Table 7. Bandgap of some solids
Material	Eg (eV)
UNi₂Ge₂	0
Ni₄Mo	0
Cu0.9Ni0.1	0
U₆Ni	0
nickel monoxide (NiO)	3.85
Yb₂Ni₁₂As₇	0
K(NiSe)₂	0
HoNiSb	0.15
NiMn	0
CeAl₄Ni	0